{"formula": "TlBa2YCu2O7 (P4/mmm, by neutron scattering)", "source": "experimental", "magnetic order": "antiferromagnetic"}
{"formula": "YbMnSb2 (Pnma, orthorhombic Pnma)", "source": "experimental", "magnetic order": "antiferromagnetic"}
{"formula": "LiNiPO4 (Pnma, olivine, orthorhombic)", "source": "experimental", "magnetic order": "antiferromagnetic"}
{"formula": "SrFeO2 (P4/mmm, in a G-type pattern, at 10 K, by neutron diffraction, on a powder)", "source": "experimental", "magnetic order": "antiferromagnetic"}
{"formula": "Sr2Mn3As2O2 (I4/mmm, in a G-type pattern in the Mn₂As₂ layers, at 4 K, by neutron diffraction)", "source": "experimental", "magnetic order": "antiferromagnetic"}
{"formula": "Ag2FeKO8V2 (P-3, helical, with k ≈ (1/3, 1/3, 0.39), by neutron diffraction, at low temperature)", "source": "experimental", "magnetic order": "antiferromagnetic"}
{"formula": "CeTe (Fm-3m, in a type-II pattern, by neutron diffraction, at low temperature)", "source": "experimental", "magnetic order": "antiferromagnetic"}
{"formula": "DyPdBi (F-43m, half-Heusler (MgAgAs type))", "source": "experimental", "magnetic order": "antiferromagnetic"}
{"formula": "PdCrO2 (R-3m, delafossite, 2 K)", "source": "experimental", "magnetic order": "antiferromagnetic"}
{"formula": "CoSbS (Pbca, by magnetic susceptibility, on a single crystal)", "source": "experimental", "magnetic order": "none"}
{"formula": "Mn2Au (I4/mmm, tetragonal I4/mmm, 295 K)", "source": "experimental", "magnetic order": "antiferromagnetic"}
{"formula": "Ba2MnMoO6 (Fm-3m, of the Mn moments, in a non-collinear pattern, at 1.5 K, by neutron diffraction, on a powder, for Mn)", "source": "experimental", "magnetic order": "antiferromagnetic"}
{"formula": "Y(Fe2Si)2 (P42/mnm, in an orthorhombic distortion of the tetragonal structure, by magnetic and heat-capacity measurements, at low temperature)", "source": "experimental", "magnetic order": "antiferromagnetic"}
{"formula": "NdMn2Si2 (I4/mmm, with both Nd and Mn moments ordered, at 10 K, by magnetisation, on a polycrystal)", "source": "experimental", "magnetic order": "ferromagnetic"}
{"formula": "EuO (Fm-3m, by inelastic neutron scattering, at low temperature)", "source": "experimental", "magnetic order": "ferromagnetic"}
{"formula": "Mn3ZnN (Pm-3m, by neutron diffraction, with two collinear sublattices orthogonal to each other, at low temperature)", "source": "experimental", "magnetic order": "antiferromagnetic"}
{"formula": "YMnO3 (Pnma, in an E-type pattern, by magnetic susceptibility and x-ray diffraction, on a single crystal, at low temperature)", "source": "experimental", "magnetic order": "antiferromagnetic"}
{"formula": "EuB6 (Pm-3m, at low temperature)", "source": "experimental", "magnetic order": "ferromagnetic"}
{"formula": "CsCeSe2 (R-3m, delafossite-type, rhombohedral, 0.07 K)", "source": "experimental", "magnetic order": "antiferromagnetic"}
{"formula": "ErPtSi (Pnma, in a collinear pattern that doubles one cell axis, by neutron diffraction, at low temperature)", "source": "experimental", "magnetic order": "antiferromagnetic"}
{"formula": "CrLaSe3 (Pnma, by neutron diffraction)", "source": "experimental", "magnetic order": "antiferromagnetic"}
{"formula": "Ga0.125Ge0.875V4S8 (Imm2)", "source": "experimental", "magnetic order": "antiferromagnetic"}
{"formula": "MnCuSb (F-43m, canted, with no net magnetisation, at 4 K, by neutron diffraction, on a powder and a single crystal)", "source": "experimental", "magnetic order": "antiferromagnetic"}
{"formula": "Mn2O3 (Pbca, in a noncollinear pattern)", "source": "experimental", "magnetic order": "antiferromagnetic"}